| composition | unit cell, experimental |
|---|---|
| CsDySiS4 (P212121) | a = 6.343 Å, b = 6.667 Å, c = 17.684 Å, 26.71 Å³ per atom |
| SmGa2Pd2 (I4/mmm, 298 K) | a = 4.217 Å, c = 10.414 Å, 18.52 Å³ per atom |